Bi₁₂SiO₂₀
Bandgap: 3.25 eV

AgBiSe₂
Bandgap: 0.6 eV

CsBi₄Te₆
Bandgap: 0.1 eV

BiSCl
Bandgap: 1.89 eV